Values from experiment

compound	Poisson's ratio (measured)
LiH (Fm-3m)	0.11
Ba0.42Ni4Sb8.2Sn3.8 (Im-3, 98% dense, 295 K)	0.26
Nd2Zr2O7 (Fd-3m, powder)	0.27
Mg3Sb0.995Bi0.995Te0.01 (P-3m1)	0.35
TaC0.994 (Fm-3m, 296 K)	0.24
CaCO3 (R-3c, 295 K)	0.31
ZnS (F-43m)	0.32
Ti3GeC2 (P63/mmc, 300 K)	0.2